B6P
Band gap: 3.3 eV

MoP
Band gap: 0 eV

BiPO4 (P21/c)
Band gap: 3.85 eV

CdP2
Band gap: 2.02 eV

EuCo2P2
Band gap: 0 eV

Ag6Ge10P12
Band gap: 0.76 eV

NaMnPO4
Band gap: 5.18 eV

AgAlP2Se6
Band gap: 2.42 eV

Th3P4
Band gap: 0.43 eV

CeRu4P12
Band gap: 0.08 eV